The accepted value for the band gap of Sr3.00N0.92O0.060Sb1.00 is 1.15 eV. For AgSbO₃ (ilmenite), the band gap is around 2.4 eV. Al0.2Ga1.8O3 is a wide-gap material. Its band gap is about 4.79 eV. Vanadium(III) oxide and (Al0.17Ga0.83)2O3 have band gaps of 0.6 and 4.98 eV, respectively. What is the band gap of LaZnAsO? It is around 1.5 eV.